CaSnO3 (E_g = 4.4 eV) is a wide-gap material. Na2Ca2(CO3)3 (E_g = 6.05 eV) is an insulator.